Table 9. Band-gap energy of some solids
Material	E_g (eV)
KBe2BO3F2	8.43
CF0.5	2.2
aluminium fluoride	11.0
argentous fluoride	2.8
C16H22Br6F2N2Sn	2.58
Sn3PO4F3	4.31
NdSF	2.6
Pb2TiOF(SeO3)2Cl	3.34
lithium barium fluoride	9.8
RbCdCO3F	5.35